Values from experiment

[experimental] Ta0.80Al0.20B2.29 (P6/mmm, film): nanoindentation hardness = 34 GPa
[experimental] AuSn4 (Aea2, polycrystal): nanoindentation hardness = 1.2 GPa
[experimental] Ta0.78V0.22C (Fm-3m, load 0.006 N): nanoindentation hardness = 35 GPa
[experimental] Ca3SiO5 (P-1): nanoindentation hardness = 8.7 GPa
[experimental] HfTaC2 (Fm-3m): nanoindentation hardness = 33 GPa
[experimental] Ca3Al2O6 (Pa-3): nanoindentation hardness = 11 GPa
[experimental] BaF2 (Fm-3m, (110) face): nanoindentation hardness = 1.2 GPa
[experimental] CsPbBr3 (Pnma, (101) face): nanoindentation hardness = 0.34 GPa
[experimental] Ni3Sn4 (C2/m, polycrystal): nanoindentation hardness = 4.6 GPa